Some typical values of the band gap are 2.47 eV for SiHO0.14, 3.24 eV for Bi2Ti4O11, 2.06 eV for SmFeO3, 1.9 eV for La5Ti2CuS5O7, 3.49 eV for ScVO4 and 3.25 eV for Bi12SiO20.